The conduction band of HgCl2 lies 4.4 eV above its valence band.

The conduction band of Cs2UCl6 lies 3.17 eV above its valence band.

Cd2P3Cl exhibits a band gap of 1.87 eV.

SnCl2 is a wide-gap material with a band gap of 3.9 eV.

What is the band gap of PbBiO2Cl? It is 2.55 eV.

Consider CsHgNCl2O3, which has a band gap of 3.1 eV.

The accepted value for the band gap of Ca3Fe2Cl2O5 is 2.08 eV.

For NaCl, the band gap is 8.7 eV.

CoCl2's band gap is about 3.35 eV.

CsMgCl3 ($E_g$ = 8.5 eV) is an insulator.